SrZnSnS₄ possesses a band gap of around 2.83 eV.

Consider Sr₂CaMoO₆, which has a band gap of 2.7 eV.

It takes 3.9 eV to lift an electron across the band gap of Sr₂Nb₂O₇.

For SrNi₂As₂, the band gap is zero.

For SrOs₄Sb₁₂, the band gap is zero.

Another example is Sr₃Al₂O₆, with a band gap of around 6.3 eV.